The conduction band of BaCoSO lies 1.3 eV above its valence band. Ba3Sc0.5In1.5O5Cu2S2 possesses a gap of about 2.09 eV.